| Compound | Gap (eV) |
|---|---|
| Sc2Se3 | 2.13 |
| SiSe2 | 2.4 |
| Tb4Ti(SeO)4 | 0.33 |
| Pr4Se3O4 | 1.87 |
| PdSe | 0.2 |
| GePb4Se5 | 0.35 |